Measured properties

formula & method & unit cell \\
\hline
BiVO4 (I41/amd) & experiment & a = 7.307 Å, c = 6.466 Å \\